Li2Mg2Ge2S6 is a wide-gap material with a band gap of about 3.18 eV. Mo6S6Br2 is a metallic conductor, and has no band gap. Consider Ba2ThCu2S5, which has a band gap of 1.86 eV. EuZrS3 has a band gap of 1.09 eV. Consider Li4SnS4, which has a band gap of around 3.54 eV. Take the band gap of InCuSnS4 to be 1.52 eV. The band gap of SnS2 is 2.2 eV. Eg(C18H10Cl2O2S2) = 2.08 eV. Zr0.2Ti0.8S3 (Eg = 1.19 eV) is a semiconductor. Ba3GeS5 possesses a band gap of about 3.0 eV.